| Material | Band gap (eV) |
|---|---|
| Sr₂SnO₄ | 4.6 |
| La5Cu6.33O4S7 | 2.0 |
| VAl(TeO₄)₂ | 2.9 |
| C₄H₈N₂O₃ | 4.95 |
| Pb₂Ti₄O₉F₂ | 3.0 |
| Lu₂SO₂ | 4.48 |
| BaBi₂Nb₂O₉ | 3.3 |
| CuNbO₃ (monoclinic) | 2.0 |
| BaTi(PO₄)₂ | 3.8 |
| Bi₄Br₃IO₄ | 2.02 |